The band gap of Ta2Ge is 0 eV, as it is metallic.

The conduction band of Ag2In2GeSe6 lies 1.55 eV above its valence band.

Li2ZnGeSe4 is a semiconductor with a band gap of 2.5 eV.

What is the band gap of Cu2.10Zn1.02Ge0.77Si0.20Se4? It is 1.41 eV.

GeS0.46Se0.54 possesses a band gap of 1.36 eV.

GeV4S8 (F-43m) is known to have a band gap of approximately 0.3 eV.

For CsSn0.28Ge0.72Br3, the band gap is 2.3 eV.

Li2MgGeO4 exhibits a band gap of 5.47 eV.

MnCu2GeSe4 possesses a band gap of about 1.48 eV.

Eg(GeAs2) = 1.06 eV.